Table 9. Bandgap of some solids
Material	E_g (eV)
InNi3	0
LaNi	0
DyNi2B2C	0
LaNiSn	0
LaNi3Cu2	0
Ni(HO)2	3.5